[experimental] In2P2O7 (P21/c): unit cell = 14.54 Å³ per atom